CdTl₂Se₄
Bandgap: 0.84 eV

TlSn₂I₅
Bandgap: 2.14 eV

AgTlTe₂
Bandgap: 0.6 eV

TlSe
Bandgap: 0.74 eV

Tl₂S
Bandgap: 1.2 eV

Tl₃SbS₃
Bandgap: 1.8 eV

Tl0.8In0.8Sn0.2Se2
Bandgap: 1.79 eV

TlInSe₂
Bandgap: 1.21 eV

UTl₃
Bandgap: 0 eV

ScTlS₂
Bandgap: 1.51 eV